Table 3. Band-gap energy of some solids
Material	$E_g$ (eV)
Hf3Co(CuS4)2	0.22
HfS0.8Se1.2	1.54
HfS1.66Se0.34	1.73
Hf3Ge	0
HfS1.81Te0.19	0.88
Hf3Ge2	0
HfNi2Al	0
HfOs2	0
Pd2HfIn	0
AsHfOs	0